Reported measurements

| compound | ordered moment [μB], measured |
|---|---|
| MnAlCoNi (Pm-3m, for Co, 6 K) | 1.08 |
| Na2Co2TeO6 (C2/m, powder, for Co, 1.6 K) | 1.83 |
| NdPt (Cmcm, polycrystal, for Nd, 4.2 K) | 2.34 |
| CsMnBi (P4/nmm, powder, for Mn, 8.5 K) | 4.33 |
| TiNiO3 (R-3, powder, for Ni) | 2.25 |
| DyRu2Si2 (I4/mmm, for Dy, 1.6 K) | 10 |
| CeRhIn5 (P4/mmm, tetragonal HoCoGa5-type, for Ce, 1.5 K) | 0.54 |
| NpMn2 (Fd-3m, powder, for Np, 5 K) | 0.3 |